Table 6. Energy gap of some solids
Material	Eg (eV)
Cu3NbS3.2Se0.8	2.43
scandium niobate	4.8
LaNb3O9	3.22
Ti70Nb30	0